| Crystal | Eg (eV) |
|---|---|
| Mg3N2 | 2.8 |
| Mn0.55Zn0.45GeN2 | 2.6 |
| MgSnN2 | 2.3 |
| C3H7NO2S | 4.68 |